| compound | value [at.% Sc], experimental |
|---|---|
| Al3V (I4/mmm, polycrystal): Solubility limit of Sc on the V site of D022 Al3V coexisting with L12 Al3Sc, after 2 h at 1473 K, as a share of all atoms (about 3% of the V replaced) | 0.7 |